The accepted value for the band gap of BaBiSe3 is approximately 0.9 eV. Ba2TeO is known to have a band gap of 2.93 eV. Take the band gap of BaLa2ZnO5 to be 4.7 eV. Consider BaCoSO, which has a band gap of 1.3 eV. The band gap of BaGe3 is 0 eV, as it is metallic. For BaZn(SeO3)2, the band gap is 3.8 eV. Another example is BaB2O4, with a band gap of approximately 6.2 eV. BaTeO3 (P21/m) is a wide-gap material whose band gap is 3.7 eV. Going from BaBiBS4 to BaAl2S4, the band gap rises from 2.34 eV to 4.1 eV.